Reported measurements

| compound | positron lifetime in a vacancy [ps], lab-measured |
|---|---|
| Fe (Im-3m, for Fe) | 175 |